| Crystal | Band-gap energy (eV) |
|---|---|
| Ag₂ZnGeS₄ | 2.5 |
| ZnSc₂S₄ | 2.1 |
| ZnBi₁₂O₂₀ | 2.69 |
| zinc tantalate (ZnTa₂O₆) | 4.36 |
| Zn0.05Cd0.95S | 2.48 |
| zinc telluride (ZnTe) | 2.26 |
| ZnFe₄CoO₈ | 1.31 |
| Zn₄B₆O₁₂Se | 4.42 |
| Zn0.24Ga0.76N0.76O0.24 | 2.78 |
| ZnLu₂S₄ | 3.7 |